The band gap is 4.52 eV in Sc(IO₃)₃, against 1.4 eV in Tl₂O₃.